MnZnTe2 possesses a band gap of 2.0 eV. The conduction band of Ca0.95Mn0.05MoO4 lies around 3.76 eV above its valence band. MnAs3H4S6N has a 2.08 eV band gap. For AuMn, the band gap is zero. For UMn2Ge2, the band gap is zero. Cs2MnP2Se6 (Eg = 2.19 eV) is a semiconductor.